Table 5. Band gap of some solids
Material	E_g (eV)
Ca5Sb2(NH)2	1.88
ScCuCa0.01O2	3.91